CuInS₂
Band gap: 1.53 eV

In₂Ge₂O₇
Band gap: 4.43 eV

InSbSe₃
Band gap: 1.1 eV

AgInSe₂
Band gap: 1.23 eV

Tl0.9In0.9Sn0.1Se2
Band gap: 1.66 eV

CuIn₅Te₈
Band gap: 0.94 eV